Some typical values of the gap are 2.06 eV for Bi2Pd(SeO3)4, 1.9 eV for SnS1.6Se0.4, 1.86 eV for TlGaSn2Se6 and 2.23 eV for LaS0.108Se0.892F.